Experimental results

formula, source, value [GPa]
"ZrGeO4 (I41/a, powder): Zero-pressure isothermal bulk modulus, -V dP/dV, from an equation-of-state fit to the volume compression of the scheelite phase up to 20.7 GPa, with dB/dP = 4.5", experimental, 238
MgNi3C (Pm-3m): Resistance of the cubic cell volume to compression: experimental zero-pressure bulk modulus B0 = -V dP/dV from the equation of state (B' = 2.9) measured up to 30 GPa; positive means the cell shrinks under pressure, experimental, 184
"NbC (Fm-3m, 295 K): Resistance of the cell volume to pressure, B0 = -V dP/dV at zero pressure (positive: volume shrinks under pressure), from the room-temperature compression curve up to 38.0 GPa, fitted together with dB/dP = 6.2(1.5); uncertainty 6 GPa", experimental, 281
"CdCr2Se4 (Fd-3m, powder, cubic normal spinel): cubic to tetragonal structural transition", experimental, 10
"AlAs (F-43m, 300 K): Pressure at which zinc-blende AlAs transforms to its high-pressure phase on increasing hydrostatic pressure at 300 K (forward threshold, seen as onset of opacity and loss of Raman signal; not the equilibrium pressure), ±0.4 GPa", experimental, 12.4
"Fe2TiO4 (Cmcm, powder, CaTi2O4-type post-spinel): onset of high-spin to low-spin crossover at distorted 6-fold Fe2+ sites (25% of Fe)", experimental, 40
"Bi2TeSe2 (R-3m, powder): approximate pressure at which the axial ratio c/a of the R-3m phase passes through its minimum (it falls below this pressure and rises above it), at room temperature", experimental, 6
"GaCuO2 (R-3m): Pressure at which the delafossite phase begins to transform to a high-pressure phase on compression, as seen in Raman spectra", experimental, 26